PbSbO2I
Band gap: 2.48 eV

Cs3Sb0.96Bi1.04Cl9
Band gap: 2.83 eV